| Material | $E_g$ (eV) |
|---|---|
| Pb3Ca | 0 |
| CaMgSi | 0.26 |
| CaI2 | 6.0 |
| Ca12Al14O33 | 7.0 |